Reported measurements

Experiment gives Na2PSe3 (Cmce) a unit cell of a = 11.836 Å, b = 13.311 Å, c = 8.061 Å. Experiment gives SbAsO3 (P21/c) a unit cell of 16.33 Å³ per atom. Experiments find that DyFeO3 (Pnma, powder, orthorhombic perovskite, Pbnm setting, 300 K) has a unit cell of a = 5.304 Å, b = 5.598 Å, c = 7.624 Å. Experiment gives TbMnO3 (Pnma, powder, orthorhombic distorted perovskite, Pbnm setting, 12 K) a unit cell of b = 5.823 Å, c = 7.384 Å. Experiment gives Cu2MnGeS4 (Pmn21, powder, 295 K) a unit cell of a = 7.616 Å, b = 6.517 Å, c = 6.238 Å. Experiment gives Ag3SbS3 (R3c) a unit cell of a = 11.03 Å, c = 8.719 Å, 21.87 Å³ per atom. Experiments find that Sr2RuO4 (I4/mmm) has a unit cell of a = 3.887 Å, c = 12.747 Å, 13.75 Å³ per atom. Experiments find that RbLiS (P4/nmm) has a unit cell of a = 4.424 Å. Experiment gives SrCdAs2O7 (P-1) a unit cell of a = 5.788 Å, b = 7.138 Å, c = 7.477 Å. Experiments find that HfSnPd2 (I4/mmm, powder) has a unit cell of a = 4.615 Å, c = 6.335 Å. Experiments find that AgH4C2S2N3 (P21/c) has a unit cell of b = 23.84 Å. Experiment gives ZnH6C5N8 (P3121, 195 K) a unit cell of a = 9.696 Å, c = 20.126 Å, 13.66 Å³ per atom.